| Material | Eg (eV) |
|---|---|
| nickel disulfide (NiS2) | 0.27 |
| Co3Sn2S2 | 0 |